Sr2NiTeO6 is characterized by a bandgap of 3.71 eV. For ferrous niobate (FeNb2O6), E_g = 2.08 eV. With a bandgap of 3.1 eV, rubidium molybdenyl iodate (RbMoO3(IO3)) is a wide-gap material. Sb2PbO6 has a bandgap of 3.54 eV. ThSeO is known to have a bandgap of 1.65 eV. For trilithium tantalate, E_g = 4.65 eV.